| Material | $E_g$ (eV) |
|---|---|
| BaSnO3 | 3.1 |
| Sn3PO5F | 3.62 |
| Li2CoSnS4 | 2.42 |
| Sn2SbS1.8Se0.2I3 | 1.6 |
| Ni3Sn2S2 | 0 |
| Cs2SnP2Se6 | 2.06 |